Eg(NaYbSe2) = 1.9 eV. What is the forbidden gap of YbNi4P2? It has none, as it is a metal. The forbidden gap of YbS is 1.0 eV. For YbAl3, the forbidden gap is zero. YbAgGe is a metal, with no forbidden gap. Consider YN, which has a forbidden gap of around 1.5 eV. Y2C3 has no forbidden gap: it is a metal. Consider YRuO3, which has a forbidden gap of about 0.07 eV. Y2GdSbO7 possesses a forbidden gap of about 2.44 eV. The valence and conduction bands of CsZnYSe3 are separated by around 2.41 eV.